Measured properties

composition, source, value [times the molar volume]
"CsCl (Pm-3m): Formation volume of one Schottky pair (Cs vacancy plus Cl vacancy) in CsCl divided by the volume of one formula unit, lower end of the reported range 1.8-2.0; above 1 means the lattice relaxes outward around the vacancies", measured, 1.8